compound, source, value [cm-1/%]
"P (Cmce, few layer, black phosphorus (orthorhombic, puckered layers)): uniaxial strain coefficient (not pressure), B2g, armchair compressive, magnitude of blue-shift", experimental, 0.88